Another example is HfNCl, with a band gap of around 3.5 eV.

MnSiN2 (Eg = 3.5 eV) is a wide-gap material.

Take the band gap of SrSi2O2N2 to be about 5.88 eV.

The conduction band of MgSiN2 lies 5.6 eV above its valence band.

Eg(KTaN2) = 2.5 eV.

CsTaN2 possesses a band gap of approximately 2.2 eV.

CaSnN2 is a semiconductor with a band gap of approximately 2.3 eV.

What is the band gap of Sr2Si5N8? It is around 4.68 eV.

Zn0.9Ga0.1N0.1O0.9 exhibits a band gap of 2.82 eV.

The band gap of Bi2O2NCN is around 1.8 eV.